| Compound | Band gap (eV) |
|---|---|
| BaC6 | 0 |
| C2RhU2 | 0 |